BaBiBS₄ is a semiconductor. Its bandgap is approximately 2.34 eV. CsGaS₃ exhibits a bandgap of 2.78 eV.